What is the gap of HfGeTe4? It is about 0.6 eV. Lithium magnesium germanate (Li2MgGeO4) is an insulator with a gap of 5.47 eV. TlInGe2Se6's gap is 2.38 eV. RuGe ($E_g$ = 0.15 eV) is a narrow-gap material.